Measured properties

Measurements on EuPd2 (Fd-3m, by resistivity, heat capacity and magnetisation, on a single crystal) yield a Curie temperature of 74 K.
Measurements on FePt (P4/mmm) yield a Curie temperature of 750 K.
Measurements on EuAu5 (P6/mmm) yield a Curie temperature of 13 K.
Measurements on HoMo6S8 (R-3, roughly, of the Ho moments, with the order at first modulated by superconductivity, for Ho) yield a Curie temperature of 0.74 K.
By experiment, one obtains for GdZn (Pm-3m, from modified Arrott plots, on a polycrystal) a Curie temperature of 268.5 K.
By experiment, one obtains for CeRuPO (P4/nmm, of the Ce moments, by magnetic susceptibility, on a powder, for Ce) a Curie temperature of 15 K.
Measurements on TbZrSb (I4/mmm, by neutron diffraction) yield a Curie temperature of 65 K.
By experiment, one obtains for UGe2 (Cmmm, by muon spin relaxation, on single crystals) a Curie temperature of 52.5 K.